GaSe has a band gap of 2.05 eV.

The valence and conduction bands of GaSe0.7Te0.3 are separated by around 1.79 eV.

What is the band gap of HfV2Ga4? It has none, as it is a metal.

The valence and conduction bands of FeGa2.724Al0.276 are separated by 0.42 eV.

Na2Ga2GeS6 is a wide-gap material whose band gap is 3.29 eV.

Ga0.5In0.5As has a 0.72 eV band gap.